UPt2Si2 is a metallic conductor, and has no gap. The gap of PtSb is 0 eV, as it is metallic. Take the gap of potassium hexaiodoplatinate(IV) (K2PtI6) to be 1.36 eV. PtTe is metallic, so its gap is 0 eV. PtFe is a metal (Eg = 0 eV). What is the gap of platinum silicide? It has none, as it is a metal.